What is the energy gap of LuLF (LiLuF4)? It is about 11.0 eV. E_g(SmSF) = 2.53 eV. Zinc(II) fluoride possesses an energy gap of 7.0 eV. SnI2(O3F)2 is a wide-gap material whose energy gap is about 4.08 eV. K3WO3F3 is a wide-gap material. Its energy gap is approximately 4.3 eV. KSF (K2SiF6) possesses an energy gap of about 9.6 eV. With an energy gap of approximately 5.35 eV, RbCdCO3F is an insulator. What is the energy gap of Eu3Ag2Ge2Se8? It is about 2.0 eV. Europium telluride is characterized by an energy gap of about 2.0 eV. How wide is the energy gap in EuGa2Te4? It's about 1.1 eV.